Another example is AgCNO, with a band gap of 4.0 eV.

Eg(CaCuO2) = 1.5 eV.

It takes 2.96 eV to lift an electron across the band gap of Zn3V2TeO10.

SrGa2O4's band gap is 4.7 eV.

BaFe2(PO4)2 is characterized by a band gap of approximately 1.5 eV.

The accepted value for the band gap of Ca3Mn2O7 is about 1.29 eV.

La2O3 possesses a band gap of approximately 6.0 eV.

Another example is PbTa4O11, with a band gap of about 3.8 eV.

Another example is ScNbO4, with a band gap of 4.8 eV.

NdO is metallic, so its band gap is 0 eV.